What is the band gap of CaAl₂Si₂? It has none, as it is a metal.

What is the band gap of LaSi₅? It has none, as it is a metal.

LaRuSi₃ is a metal (E_g = 0 eV).

Mg0.457Mn0.543SiN2 is characterized by a band gap of about 3.6 eV.

It takes 4.5 eV to lift an electron across the band gap of LaN₅Si₃.

Cu2.06Zn1.02Ge0.57Si0.41Se4 is known to have a band gap of 1.54 eV.